Table 6. Band-gap energy of some solids
Material	E_g (eV)
Li2La2Ti3O10	3.64
LiIn(IO3)4	4.27
LiGaSe2	3.57
Li6PS5I	3.91